{"formula": "MnBi2Te4 (R-3m, rhombohedral septuple-layer)", "source": "experimental", "magnetic order": "antiferromagnetic"}